Experiments find that DyMnO3 (Pnma, along b, induced by a cycloidal spin order below 19 K) has an electric polarisation of 0.2 μC/cm². Experiments find that BaMgF4 (Cmc21, along c) has an electric polarisation of 7.7 μC/cm². Experiments find that FeBiO3 (R3c, roughly, along c, inferred from the component at 55° to it, at room temperature, from a ferroelectric hysteresis loop, on a single crystal) has an electric polarisation of 100 μC/cm². Experiments find that KP(HO2)2 (Fdd2, along c, the saturation value) has an electric polarisation of 5 μC/cm².